Cu2CeSe3
Band-gap energy: 0.22 eV

hafnium triselenide (HfSe3)
Band-gap energy: 1.02 eV

Pb2NbO2(SeO3)2Cl
Band-gap energy: 3.67 eV

LaFS0.51Se0.49
Band-gap energy: 2.35 eV

Na2ZnSe2
Band-gap energy: 2.9 eV

InCuSeS
Band-gap energy: 1.2 eV